The band gap is 2.41 eV for Rb2MnP2Se6, 2.3 eV for Rb6(PS5)(P2S10), 4.83 eV for RbPb2Cl5, 2.56 eV for Rb2Sn4S9, 2.22 eV for Rb3AuP2Se8, 2.58 eV for Rb2CdP2Se6, 2.05 eV for RbZnAgS2, 3.14 eV for Rb2SnBr3Cl3, 4.9 eV for RbSc(SeO3)2 and 0.95 eV for RbCuZrSe3.